| Material | Energy gap (eV) |
|---|---|
| La₃Se₄ | 0 |
| CsPbPSe₄ | 2.08 |
| copper cadmium germanium selenide (Cu₂CdGeSe₄) | 1.2 |
| BiCuOS0.5Se0.5 | 0.89 |
| ZnCd₂Se₃ | 1.99 |
| BGGSe | 2.22 |